The energy gap is 8.5 eV for beryllium silicate (Be2SiO4), 4.56 eV for Y4AlSiNO8, 0 eV for LaRh3Si2, 0.63 eV for SrAlSiH, 3.87 eV for Na2SrSiS4, 0.18 eV for Al2(FeSi)3, 0 eV for LaRuSi3, 0 eV for trimanganese silicide (Mn3Si), 1.47 eV for Cu2.03Zn1.04Ge0.66Si0.31Se4 and 0.25 eV for SiBiTe3.